Experimental results

YCrO3 (Pnma, ceramic, orthorhombic perovskite (GdFeO3 type), 300 to 900 K) | experimental | linear thermal expansion coefficient 6.1 10⁻⁶/K
Ni0.2Zn0.8O (Fm-3m, 298 K) | experimental | linear thermal expansion coefficient 11 10⁻⁶/K
Ti (P63/mmc, 293 K) | experimental | linear thermal expansion coefficient 8.3 10⁻⁶/K
Ti5Si3 (P63/mcm, polycrystal, along c, 298 to 873 K) | experimental | linear thermal expansion coefficient 17 10⁻⁶/K
Sn (Fd-3m, powder, 295 K) | experimental | linear thermal expansion coefficient 4.7 10⁻⁶/K
Gd2Sn2O7 (Fd-3m, polycrystal, 320 K) | experimental | linear thermal expansion coefficient 7.2 10⁻⁶/K
Al0.68Sc0.32N (P63mc, film, in the basal plane, 338 K) | experimental | linear thermal expansion coefficient 4.2 10⁻⁶/K
MgSiN2 (Pna21, powder, along b, 300 K) | experimental | linear thermal expansion coefficient 5.5 10⁻⁶/K
NaCl (Fm-3m, B1 rock salt, 300 K) | experimental | linear thermal expansion coefficient 39 10⁻⁶/K
TiH2 (Fm-3m, powder, 303 to 673 K) | experimental | linear thermal expansion coefficient 13 10⁻⁶/K
SiO2 (P3121, in the basal plane, 293 K) | experimental | linear thermal expansion coefficient 12 10⁻⁶/K
Er4Hf3O12 (Fm-3m, 300 to 1473 K) | experimental | linear thermal expansion coefficient 9.5 10⁻⁶/K
AlN (P63mc, in the basal plane, 300 K) | experimental | linear thermal expansion coefficient 3 10⁻⁶/K
KI (Fm-3m, 295 K) | experimental | linear thermal expansion coefficient 38 10⁻⁶/K
Zn (P63/mmc, in the basal plane, 253 to 293 K) | experimental | linear thermal expansion coefficient 12 10⁻⁶/K
URuGa (P-62m, along c, 300 K) | experimental | linear thermal expansion coefficient 11 10⁻⁶/K
CoSi (P213, 300 K) | experimental | linear thermal expansion coefficient 10 10⁻⁶/K
Ga (Cmce, polycrystal, 298 K) | experimental | linear thermal expansion coefficient 18 10⁻⁶/K
Mg(HO)2 (P-3m1, powder, along c, 293 to 583 K) | experimental | linear thermal expansion coefficient 80 10⁻⁶/K
BeO (P63mc, 295 K) | experimental | linear thermal expansion coefficient 5.7 10⁻⁶/K
Ge (Fd-3m, 295 K) | experimental | linear thermal expansion coefficient 5.9 10⁻⁶/K
Fe2N0.650C0.270 (P-31m, along c, 295 to 573 K) | experimental | linear thermal expansion coefficient 16 10⁻⁶/K
LiGaO2 (Pna21, powder, along a, 293 to 1423 K) | experimental | linear thermal expansion coefficient 10 10⁻⁶/K
Zr2Ni (I4/mcm, powder, in the basal plane, 303 to 570 K) | experimental | linear thermal expansion coefficient 13 10⁻⁶/K